Experimental results

[measured] GeBi4Te7 (P-3m1, polycrystal, 298 K): standard entropy = 611 J/(mol K)